Some typical values of the energy gap are 2.47 eV for Cs3Bi1.2Sb0.8Br9, 0.23 eV for cobalt triantimonide, 1.15 eV for Sr3.00N0.92O0.060Sb1.00, 0.17 eV for cobalt diantimonide, 2.88 eV for Cs3Sb0.48Bi1.52Cl9, 1.0 eV for Li3Sb (hexagonal), 0.82 eV for NaSb, 0 eV for YbOs4Sb12, 0.4 eV for RhAsSb and 2.9 eV for InSbMoO6.